composition, source, value [mV]
"YbAl3 (Pm-3m, polycrystal, (110) face, 77 K): Position of the surface-related tunnelling resonance on the missing-row reconstructed (110) facet, as sample bias relative to the Fermi level (negative means occupied), assigned to near-surface Yb of lowered valence; the bulk-related Kondo peak averages -25.7 mV on other facets. It is a level's position in a metal, not a band gap", experimental, -76.9